| Crystal | $E_g$ (eV) |
|---|---|
| CsNbWO₆ | 3.5 |
| Mo0.91W0.09Te2 | 0.98 |